Measured properties

compound & method & mean speed of sound [km/s] \\
\hline
Pb7Bi4Se13 (C2/m, ceramic, monoclinic lillianite) & experiment & 1.553 \\
NbCr2 (Fd-3m) & experiment & 3.695 \\
FeSb3 (Im-3, film, skutterudite, 295 K) & experiment & 2.39 \\
Hf3Ni(CuS4)2 (Fd-3m, 298 K) & experiment & 2.242 \\
ZnSb (Pbca, polycrystal, 295 K) & experiment & 2.462 \\
Zr2Ni (I4/mcm, polycrystal, 295 K) & experiment & 2.037 \\
Na2Ga6Te10 (R32, polycrystal, 94% dense, 295 K) & experiment & 1.847 \\
Cu7PS6 (P213, ceramic, 97% dense, low-temperature cubic argyrodite, 300 K) & experiment & 2.395 \\
Pt (Fm-3m) & experiment & 1.933 \\
Ti3SiC2 (P63/mmc, polycrystal) & experiment & 6.2 \\
NbFeSb (F-43m, polycrystal, 300 K) & experiment & 3.473 \\
Cu0.6Ag0.4InTe2 (I-42d, 295 K) & experiment & 1.909 \\
Ga6Te10Pb (P3121, polycrystal, 98% dense, 298 K) & experiment & 1.753 \\
SnGa6Te10 (P3221, polycrystal, 97% dense, 295 K) & experiment & 1.814 \\
KCu4S3 (P4/mmm, polycrystal) & experiment & 2.098 \\
Al (Fm-3m) & experiment & 3.42 \\
SrCl2 (Fm-3m, 195 K) & experiment & 2.52 \\
PbGa6Te10 (P3221, polycrystal, 98% dense, 295 K) & experiment & 1.753 \\
Mg2Si0.39Sn0.6Bi0.01 (Fm-3m, 295 K) & experiment & 3.61 \\